Reported measurements

- Nb3ClO7 (Pnma, 293 K): unit cell (experimental) a = 15.502 Å, b = 10.91 Å, c = 3.848 Å, 14.79 Å³ per atom
- Eu2Te4O11 (C2/c): unit cell (experimental) 14.77 Å³ per atom
- YbInAu (P-62m, 293 K): unit cell (experimental) a = 7.713 Å, c = 4.029 Å, 23.06 Å³ per atom
- MoWSe4 (P63/mmc): unit cell (experimental) c = 12.95 Å
- Ti5TlSe8 (C2/m): unit cell (experimental) a = 18.773 Å, b = 3.583 Å, c = 9.107 Å
- Co2H6C6N9Cl (Pnma, 90 K): unit cell (experimental) a = 7.491 Å, b = 9.94 Å, c = 17.381 Å, 13.48 Å³ per atom
- KDySe2O8 (Pna21): unit cell (experimental) a = 27.47 Å, b = 5.657 Å, c = 8.989 Å, 14.55 Å³ per atom
- PW3O11 (P212121): unit cell (experimental) a = 5.293 Å, b = 6.56 Å, c = 23.549 Å, 13.63 Å³ per atom
- Fe2WO6 (Pbcn): unit cell (experimental) a = 4.576 Å, b = 16.766 Å, c = 4.967 Å, 10.59 Å³ per atom
- H3C3N2 (C2/c, 93 K): unit cell (experimental) 10.08 Å³ per atom
- Ag2F (P-3m1, powder, 300 K): unit cell (experimental) c = 5.695 Å
- LiC6N4 (P2/c, 150 K): unit cell (experimental) 15.25 Å³ per atom
- CoH8C3N2O6 (P212121, 110 K): unit cell (experimental) a = 7.302 Å, b = 7.944 Å, c = 13.834 Å, 10.03 Å³ per atom
- Ba3In2O5Cu2Se2 (I4/mmm): unit cell (experimental) a = 4.22 Å
- C12H16AgBF4N4O2 (P-4, 293 K): unit cell (experimental) a = 9.006 Å, c = 5.663 Å, 11.48 Å³ per atom
- BaFe1.06Ni0.94P2O8 (R-3): unit cell (experimental) a = 4.83 Å, c = 23.35 Å